The conduction band of Cs3Sb1.48Bi0.52Cl9 lies 2.83 eV above its valence band. SmOCl is a wide-gap material with a forbidden gap of 4.74 eV. Take the forbidden gap of Hg3Bi2S2Cl8 to be 3.26 eV. How wide is the forbidden gap in Ca2CuO2Cl2? It's 2.04 eV. What is the forbidden gap of AgCl? It is about 3.2 eV. Nb3Se5Cl7 is a semiconductor whose forbidden gap is about 1.49 eV. For Pb5(VO4)3Cl, the forbidden gap is approximately 2.99 eV. The forbidden gap is 3.77 eV in Cs2SnCl4.25Br1.75, against 2.85 eV in Cs3Sb1.7Bi0.3Cl9. Another example is Rb4CuSb2Cl12, with a forbidden gap of 0.9 eV.